compound & method & value [muB per Cr] \\
\hline
LaCrGe3 (P63/mmc, 2 K): Saturated moment per Cr atom in the ferromagnetic state at 2 K, field along the easy c axis, extrapolated to zero field & experiment & 1.25 \\
Zn(CrS2)2 (Fd-3m, powder, 14 K): Ordered moment per Cr atom in the helical antiferromagnetic state (ferromagnetic (001) planes, turning 70.8 degrees from plane to plane) at 14 K, only 1 K below the Neel temperature and so not saturated & experiment & 1.23 \\